The bandgap is 0.25 eV for Ag2GeTe3, 1.8 eV for silver gallium selenide, 0.87 eV for silver bismuthate, 0.28 eV for AgPbBiTe3, 1.05 eV for Ag3CuS2 and 2.36 eV for Cs2InAgBr6.